Ce₅Rh₄ is metallic, so its bandgap is 0 eV.

CeSbSe₂O possesses a bandgap of 0.6 eV.